Another example is IrAsSb, with an energy gap of about 0.4 eV.

La2Sb is metallic, so its energy gap is 0 eV.